Band gap
- Na6ZnSe4: 3.0 eV
- ZnMn2O4: 1.7 eV
- Zn0.24Ga0.76N0.76O0.24: 2.78 eV
- ZnGa2Te4: 1.35 eV